The conduction band of BiOF lies around 3.6 eV above its valence band. EuAgSeF is a semiconductor whose band gap is 2.11 eV.